Measured properties

Measurements on Zn(GaO2)2 (Fd-3m, polycrystal) yield a Vickers hardness of 10.56 GPa.
Measurements on YRh3B (Pm-3m) yield a Vickers hardness of 7.5 GPa.
By experiment, one obtains for MgCO3 (R-3c, load 0.98 N) a Vickers hardness of 4.33 GPa.
Measurements on SrN2O6 (Pa-3) yield a Vickers hardness of 1.04 GPa.
Measurements on KBr (Fm-3m) yield a Vickers hardness of 0.1 GPa.
Measurements on BiF3 (Fm-3m, load 0.98 N) yield a Vickers hardness of 1.32 GPa.
By experiment, one obtains for LuMn2Si2 (I4/mmm, (001) face) a Vickers hardness of 6.1 GPa.
Measurements on Pt0.779Rh0.221 (Fm-3m) yield a Vickers hardness of 0.804 GPa.
By experiment, one obtains for Ga2O3 (C2/m, (-201) face) a Vickers hardness of 8.8 GPa.
Measurements on Ti2SnC (P63/mmc) yield a Vickers hardness of 3.5 GPa.
By experiment, one obtains for Si (Fd-3m) a Vickers hardness of 12 GPa.
Measurements on Lu2O3 (Ia-3, polycrystal, load 1 N) yield a Vickers hardness of 12.5 GPa.
Measurements on Ni3B (Pnma) yield a Vickers hardness of 11.7 GPa.